Values from experiment

[experimental] Mn3SnC (Pm-3m, powder, 273 K): Relative jump of the cubic lattice constant, delta a / a, at the first-order magnetic transition (273 K); positive means the ferrimagnetic phase is larger than the paramagnetic phase: value = 0.09 %
[experimental] LuPO4 (I41/amd): Approximate reduction in volume when zircon-type LuPO4 transforms to the scheelite structure at 19 GPa (positive means the scheelite phase is smaller): value = 10 %
[experimental] CoS2 (Pa-3): Approximate amount by which the cell volume of the ferromagnetic phase exceeds that of the paramagnetic phase at the transition under high pressure (near 20 K and 5.6-5.8 GPa), relative to the ferromagnetic volume; this is the largest step along the transition line, and it is about ten times smaller near 120 K: value = 0.1 %
[experimental] Ru (P63/mmc, surface, (001) face, hcp): delta d1, first interlayer relaxation from earlier LEED studies: value = -2 %
[experimental] Fe(SbS2)2 (Pnma): Shortening of the longest Sb2-S2 contact across the Sb lone-pair space (4.257 A at ambient pressure) between 0 and 7.41 GPa hydrostatic pressure; positive means shorter: value = 10.55 %
[experimental] ZnSiP2 (I-42d, powder, 295 K): Volume contraction (positive: volume falls) of ZnSiP2 on going from the chalcopyrite to the cation-disordered rock-salt phase, at 27.6 GPa and room temperature: value = 19.1 %
[experimental] CsMn(CN)3 (Fm-3m): Relative change in the ferrimagnetic ordering temperature of cubic Cs2Mn[Mn(CN)6] from ambient pressure to 1.0 GPa of hydrostatic pressure (not uniaxial stress); positive means Tc rises on compression: value = 26 %
[experimental] CdTe (F-43m): Amount by which the Zn-Te bond around Zn in CdTe is shorter than the bulk Cd-Te bond (positive means shorter); it stays slightly longer than in pure ZnTe: value = 5 %